Experiment gives LiH (Fm-3m, 300 K) a heat capacity of 28.1 J/(mol K).